Table 8. Bandgap of some solids
Material	$E_g$ (eV)
Cs3Sb2Br9	2.36
Cs3Sb0.48Bi1.52Cl9	2.88
BaCsFe4As4	0
CsYbZnS3	2.61
CsZnLaTe3	2.12
CsPbBr2.7Cl0.3	2.36
Cs2Te	3.3
CsI	6.2
CsNdNb2O7	3.64
Cs2SnCl2.68Br3.32	3.55